Some typical values of the band gap are 1.3 eV for Bi₂S₃, 0.58 eV for KPbBiSe₃, 1.6 eV for Ba₂LaBiO₆, 1.63 eV for LiBiO₃, 2.88 eV for Cs3Sb0.48Bi1.52Cl9, 3.1 eV for Bi₁₂TiO₂₀, 2.19 eV for Cs₂BiAgBr₆, 0.15 eV for Bi₂Te₃, 2.81 eV for Bi₂InTaO₇ and 0.2 eV for PbBi₄Te₇.